CdTl₂SnSe₄ and Sr₂CdTeO₆ have forbidden gaps of 1.39 and 3.8 eV, respectively.